The band gap is 5.7 eV for Gd3Ga5O12, 5.96 eV for Gd3Ga3Al2O12, 5.3 eV for Gd2O3 and 3.65 eV for Gd3WO6Cl3.